According to lab measurements, PbI2 (P-3m1, in the basal plane, 300 K) has an electronic permittivity of 7.2.

According to lab measurements, ZnSe (F-43m) has an electronic permittivity of 5.9.

In the laboratory, GaN (P63mc, film, in the basal plane) shows an electronic permittivity of 5.11.

In the laboratory, ZnO (P63mc, along c, by spectroscopic ellipsometry) shows an electronic permittivity of 3.72.

According to lab measurements, EuTiO3 (I4/mcm, 295 K) has an electronic permittivity of 5.88.

In the laboratory, Sn0.53Pb0.47Te (Fm-3m, film, 300 K) shows an electronic permittivity of 37.5.

In the laboratory, Al0.15Ga0.85N (P63mc, along c) shows an electronic permittivity of 4.95.

According to lab measurements, SrMnO3 (Pm-3m, ceramic, cubic perovskite, 300 K) has an electronic permittivity of 7.6.

In the laboratory, Sb2Te3 (R-3m, along c) shows an electronic permittivity of 32.5.

According to lab measurements, Cr2O3 (R-3c, along c) has an electronic permittivity of 5.97.

In the laboratory, NaI (Fm-3m, 293 K) shows an electronic permittivity of 3.01.

According to lab measurements, CsI (Pm-3m) has an electronic permittivity of 3.02.